DyV2BiO8
Band gap: 2.66 eV

Tl3Bi3(PS4)4
Band gap: 1.88 eV

Cd2BiVO6
Band gap: 2.78 eV

BiOI
Band gap: 1.79 eV